AlSeCl7 (P1) | experimental | unit cell 28.02 Å³ per atom
Ba3Er2O5Cl2 (I4/mmm, 200 K) | experimental | unit cell a = 4.386 Å, c = 24.637 Å
MgSnB2O6 (R-3) | experimental | unit cell a = 4.707 Å, c = 14.93 Å, 9.55 Å³ per atom
Hf0.5Zr0.5O2 (Pca21, film) | experimental | unit cell b = 5.01 Å
ReH12C6S3IO (P212121, 293 K) | experimental | unit cell a = 8.922 Å, b = 10.091 Å, c = 13.676 Å, 12.83 Å³ per atom
H3CN2O (C2/c, 295 K) | experimental | unit cell 8.73 Å³ per atom
Nb5Ni4P4 (I4/m) | experimental | unit cell a = 9.93 Å, c = 3.524 Å
YbIr2 (Fd-3m) | experimental | unit cell a = 7.47 Å, 17.37 Å³ per atom
Nb0.846Hf0.154As (I41md) | experimental | unit cell a = 3.473 Å, c = 11.787 Å
Ni2SiO4 (Pnma, 295 K) | experimental | unit cell a = 10.121 Å
GdCo5 (P6/mmm) | experimental | unit cell a = 4.963 Å, c = 3.973 Å, 14.12 Å³ per atom
HfO2 (P21/c) | experimental | unit cell a = 5.116 Å, b = 5.172 Å, c = 5.295 Å